The band gap is 0 eV for La5Si3, 3.93 eV for Na2Ga2SiS6, 0 eV for La3Pd5Si, 1.15 eV for Ba0.35Sr0.65Si2, 2.38 eV for Ce4Si3S12 and 1.68 eV for Ag2In2SiSe6.